Reported measurements

## Sc2O3 (Ia-3, polycrystal, 99.8% dense)
Measured results
longitudinal speed of sound: 8.803 km/s

## ZrCoSb (F-43m)
Measured results
longitudinal speed of sound: 5.623 km/s

## Al2SiO5 (P-1, polycrystal, 97.6% dense)
Measured results
longitudinal speed of sound: 9.211 km/s

## CaZn2Sb2 (P-3m1, on a polycrystal)
Measured results
longitudinal speed of sound: 3.9 km/s

## Sb2Te3 (R-3m, polycrystal, 300 K)
Measured results
longitudinal speed of sound: 2.95 km/s

## Zn0.74Fe0.18Mg0.08Al1.99O4 (Fd-3m)
Measured results
longitudinal speed of sound: 8.832 km/s

## Cu2CoHf3S8 (Fd-3m, ceramic, 95% dense, thiospinel, 298 K)
Measured results
longitudinal speed of sound: 4.072 km/s

## Cu2FeHf3S8 (Fd-3m, ceramic, 95% dense, thiospinel, 298 K)
Measured results
longitudinal speed of sound: 4.237 km/s